For Pb0.975Na0.025Se0.5S0.25Te0.25, E_g = 0.28 eV. Zn₅CdSe₆ is a semiconductor whose band gap is 2.43 eV. RbHfCuSe₃ and Ba2As1.25Bi0.75Se5 have band gaps of 1.2 and 1.37 eV, respectively. The valence and conduction bands of Pb₃Se₂Br₂ are separated by about 1.48 eV. K₄GeSe₄ has a band gap of approximately 2.46 eV.